| Crystal | Band gap (eV) |
|---|---|
| ScAlAu2 | 0 |
| Au5Al2 | 0 |
| CsAu(IO3)4 | 2.6 |
| AuZn | 0 |
| RbPAuSe3 | 1.95 |
| La2Au3Sn6 | 0 |
| USnAu | 0 |
| K2Au4CdS4 | 2.79 |
| RbAu(IO3)4 | 2.5 |
| AuAl2 | 0 |